Reported measurements

formula	value (measured) [meV]
InP (F-43m, film): Energy of the 1s to 2p transition of the shallow Ge donor in InP at zero magnetic field (2p level lies this far above the 1s ground state; peak P5, assigned to Ge by intentional doping)	5.696
CdTe (F-43m): Ionisation energy of the Na acceptor in CdTe at trace doping: depth of its level above the valence-band maximum (positive means inside the gap), from conduction-band-to-acceptor luminescence	58.8
BiI (C2/m, 80 K): Bulk band gap of low-temperature alpha-Bi4I4 (C2/m, double-layer stacking) at the M-bar point of (001) at 80 K, about 170 meV; beta-Bi4I4 (C2/m, single-layer stacking) has 125 meV at 316 K in the same study, so the gap is about 45 meV narrower in beta (the temperature difference included)	170
La2NiO4 (Cmce, film, 12 nm, 16 K): Next-nearest-neighbour in-plane Ni-Ni exchange J2 (S = 1, each pair counted once, positive is antiferromagnetic) under nominal -1.9% compressive biaxial strain in the NiO2 plane (on LaAlO3, a = 3.793 Å against the source's bulk 3.868 Å)	6.95
GaP (F-43m): Spin-orbit splitting of the ground level of the Sn donor in GaP, with Γ8 lying above Γ7 (±0.1 meV). Dilute Sn, which sits on the Ga site here, not on the P site	2.1
Sr2CuWO6 (I4/m, powder): Dominant in-plane next-nearest-neighbour Cu-O-W-O-Cu exchange constant J2 (S = 1/2; negative is antiferromagnetic) with all Sr replaced by Ba (x = 1, Ba2CuWO6), fitted to measured susceptibility; unsubstituted Sr2CuWO6 has -9.5 meV by inelastic neutron scattering	-10
InP (F-43m): Ionisation energy of the dilute Be acceptor in InP, i.e. the height of its level above the valence-band edge, taking a band gap of 1.4237 eV; uncertainty 0.3 meV	41.3
Ta2FeO6 (P42/mnm, 3 K): Exchange constant J between nearest-neighbour Fe spins within one (001) Fe plane of FeTa2O6, for H = -2J Σ Si·Sj with S = 2 (negative favours antiparallel spins); the exchange between planes is much smaller	-0.04
CdTe (F-43m, film): Energy barrier for thermal emission of two electrons from the indium DX centre in In-doped CdTe, returning it to the ionised substitutional donor (DX- to D+ plus 2e), at zero pressure	255
WS2 (P63/mmc, film, 1 layer, 6 K): Depth below the conduction band minimum of the lowest empty in-gap level (state I) of an isolated Cr atom replacing W in monolayer WS2; positive means below the band edge	400
CdTe (F-43m): Light-hole exciton energy minus heavy-hole exciton energy in CdTe under a biaxial strain of -0.05% (compressive) in the (001) plane, at low temperature and ambient pressure; positive means the heavy-hole gap is the lower	2.2
InSe (R3m, nanostructure, 2 layers, 100 K): Height of the off-centre valence-band maximum above the valence-band edge at Γ in bilayer InSe (positive means the gap is indirect by this amount; ±20 meV; below 20 meV for three or more layers)	30
SrCu2O3 (Cmmm, powder, 10 K): Spin gap (singlet-triplet magnetic excitation energy, not the band gap) of SrCu2O3 at 10 K, which stays at its undoped value as 0 to 4% of Cu is replaced by Zn, while the excitation's intensity falls to almost nothing at 4%	33
C (P6/mmm, film, 1 layer): Work function of one-layer graphene minus that of the thick, graphite-like part of the same flake (positive: the thin sheet's is higher), hole-doped on SiO2 and measured in air	150
GaN (P63mc, film): Red shift of the photoluminescence of single-phase GaN1-xPx with x = 0.0037 from that of pure GaN (positive means lower emission energy)	50
InSe (R3m): Redshift (lowering, about 18 meV) of the band-edge photoluminescence peak of InSe on doping with a nominal 0.5 at.% Sn, relative to the undoped crystal; the doped crystal's peak is at 1.210 eV (positive = shift to lower energy)	18